For CrPS4 (C2), the bandgap is approximately 2.0 eV.

Cr3Ru is a metallic conductor, and has no bandgap.

The accepted value for the bandgap of NdCrO3 is 3.1 eV.

HgCr2Se4 is characterized by a bandgap of approximately 0.84 eV.

Take the bandgap of AgCrSe2 to be around 0.5 eV.

The accepted value for the bandgap of TbCrO3 is 3.27 eV.

Cr2O3 is characterized by a bandgap of 3.4 eV.

Cr2Ge2Te6 has a bandgap of approximately 0.6 eV.

For Cr, the bandgap is zero.

LaCrO3 is known to have a bandgap of 3.21 eV.